NiO
Band gap: 3.85 eV

Cd2Ta2O7
Band gap: 3.35 eV

SrY2O4
Band gap: 6.1 eV

Cd2Re2O7
Band gap: 0 eV